What is the energy gap of LuPd₂Sn? It has none, as it is a metal.

The energy gap of PdS₂ is around 0.7 eV.

Pd₃Ag₂S has an energy gap of 0 eV. It is a metal.

Pd₂SnTm is metallic, so its energy gap is 0 eV.

Li₂Pd₃B has no energy gap: it is a metal.

LaPd₂Ge₂ has no energy gap: it is a metal.